The valence and conduction bands of CuCo2O4 are separated by 1.38 eV. Cu2GeS3 has a 1.59 eV gap.